What is the band gap of C₄H₁₉Cs₁₉Hg₇N₄Se₁₉? It is 2.1 eV.

CsTaWO₆ is a wide-gap material. Its band gap is about 3.5 eV.

CsHgNCl₂O₃'s band gap is around 3.1 eV.

CsBiC₄ is a metal ($E_g$ = 0 eV).

What is the band gap of Cs₃Cu₂I₅? It is 3.8 eV.

It takes 2.54 eV to lift an electron across the band gap of cesium bismuth bromide (Cs₃Bi₂Br₉).

Cs2Sn0.5Ti0.5Br6's band gap is 1.82 eV.

The valence and conduction bands of CsBaAsS₄ are separated by around 2.91 eV.

The band gap of Cs₂Hg₆S₇ (1.63 eV) is narrower than that of Cs₂CdGe₃Se₈ (2.49 eV).